Gap
- CdDy2S4: 2.5 eV
- Ag3PS4: 2.43 eV
- Hg3Bi2S2Cl8: 3.26 eV
- NiCo2S4: 0 eV
- HoMo6S8: 0 eV
- La4FeSb2S10: 1.0 eV
- Zr0.8Ti0.2S3: 1.65 eV
- Ba3In2Cu2S2O5: 1.77 eV
- CaGa2S4: 4.2 eV
- Cu2CdGeS2.4Se1.6: 1.75 eV